Table 4. Band gap of some solids
Material	Eg (eV)
Ba₂V₂O₇	3.09
YVSe₂O₈	2.7
ZrV₂	0
V₃Sn	0